Energy gap
- Pt2Y: 0 eV
- LaPt3Si: 0 eV
- PtSb: 0 eV
- U2PtC2: 0 eV
- PtFe: 0 eV
- BaSbPt: 0 eV